Table 1. Forbidden gap of some solids
Material	E_g (eV)
BaZnBi2	0
Ba3(VO4)2	3.8